| Compound | $E_g$ (eV) |
|---|---|
| LaErS3 | 1.6 |
| Ag7PbP3S12 | 2.09 |